TlMg is a metal, with no band gap. MgZn5 is a metallic conductor, and has no band gap. The accepted value for the band gap of magnesium niobate is 4.2 eV. E_g(Ba2Mg(BO2)6) = 6.97 eV. The band gap of CeMg3 is 0 eV, as it is metallic. It takes approximately 1.6 eV to lift an electron across the band gap of trimagnesium diphosphide (Mg3P2).